formula	value (experimental) [1e-3 GPa/K]
BaMg(CO3)2 (R-3m): Clausius-Clapeyron slope dP/dT of the boundary between trigonal norsethite (R-3c superstructure of R-3m) and the high-pressure C2/c phase, from experiments up to 4 GPa and 542 K. Positive means that the transition pressure rises on heating	9.8